Tl2S is characterized by a forbidden gap of about 1.2 eV.

Eg(In6S7) = 0.64 eV.

Cu2Ga2.4ZnS5.6 (Eg = 2.3 eV) is a semiconductor.

K2Hg6S7 exhibits a forbidden gap of 1.51 eV.